Laboratory data

By experiment, one obtains for W17O47 (P2/m) a unit cell of 13.41 Å³ per atom.

By experiment, one obtains for Sc2O3 (Ia-3) a unit cell of a = 9.72 Å, 11.48 Å³ per atom.

Measurements on K2P2WO9 (C2/c) yield a unit cell of 15.08 Å³ per atom.

Measurements on Pd0.99Te0.31Bi0.70 (P63/mmc) yield a unit cell of a = 4.204 Å, c = 5.69 Å.

Measurements on Ta2PdS6 (C2/m) yield a unit cell of c = 9.97 Å.

Measurements on RbCSO3F3 (Cm, 298 K) yield a unit cell of 16.37 Å³ per atom.

Measurements on Cs2SnAu2S4 (Fddd) yield a unit cell of a = 6.143 Å, b = 14.296 Å, c = 24.578 Å, 29.98 Å³ per atom.

By experiment, one obtains for KH5C3N2O5 (Pnnm, 296 K) a unit cell of a = 7.731 Å, b = 12.799 Å, c = 6.931 Å, 10.72 Å³ per atom.

By experiment, one obtains for Hf0.8Zr0.2C0.82 (Fm-3m) a unit cell of a = 4.647 Å.

By experiment, one obtains for Na3SiTe3 (P21/c) a unit cell of 30.87 Å³ per atom.

Measurements on DyAu3Al7 (R-3c, 295 K) yield a unit cell of a = 8.031 Å.

By experiment, one obtains for NdFeSi2 (Cmcm) a unit cell of a = 4.082 Å, b = 16.98 Å, c = 4.004 Å, 17.35 Å³ per atom.

Measurements on BaFe1.84Co0.16As2 (I4/mmm, 295 K) yield a unit cell of a = 3.964 Å, c = 12.98 Å.

Measurements on Mn6Ni16P7 (Fm-3m) yield a unit cell of a = 11.031 Å, 11.57 Å³ per atom.

Measurements on V2Cu3O8 (P-1) yield a unit cell of a = 5.18 Å.

By experiment, one obtains for FeH10C2SN2O4F3 (P212121, 293 K) a unit cell of a = 6.411 Å, b = 9.522 Å, c = 13.131 Å, 8.71 Å³ per atom.

By experiment, one obtains for Li2PtH6 (Fm-3m, powder, 295 K) a unit cell of a = 6.768 Å.

By experiment, one obtains for LaNi2P2 (I4/mmm, 295 K) a unit cell of a = 4.01 Å, c = 9.604 Å.

Measurements on SeCl4 (C2/c) yield a unit cell of 27.18 Å³ per atom.

Measurements on Ti3Co5B2 (P4/mbm) yield a unit cell of a = 8.489 Å, c = 3.038 Å.

Measurements on C8H16Au2N8Ni (C2/m, 193 K) yield a unit cell of 10.92 Å³ per atom.

By experiment, one obtains for Ni3In2Se2 (R-3m, powder) a unit cell of a = 5.416 Å, c = 14.202 Å.

By experiment, one obtains for TiFe0.8Ni1.2Al (Fm-3m, Heusler, Fe/Ni mixed on 8c, partial Ti/Al disorder) a unit cell of a = 5.88 Å.

Measurements on VBiO4 (I41/amd) yield a unit cell of a = 7.303 Å, c = 6.584 Å, 14.63 Å³ per atom.